CaNbO₂N and NaNbO₃ have band gaps of 2.0 and 3.4 eV, respectively.

What is the band gap of Nb₃As? It has none, as it is a metal.

SmNbO₄ exhibits a band gap of 4.95 eV.

NbS₂ has a band gap of 0 eV. It is a metal.

EuNbO₄ has a band gap of about 4.73 eV.

E_g(Lu₃NbO₇) = 3.8 eV.

For Nb₂N, the band gap is zero.

Ti₂Nb is a metal (E_g = 0 eV).

LiNb0.55Ta0.45O3 is known to have a band gap of 3.97 eV.